La2CoIrO6
Bandgap: 0.26 eV

Pb2NbO2(SeO3)2Cl
Bandgap: 3.67 eV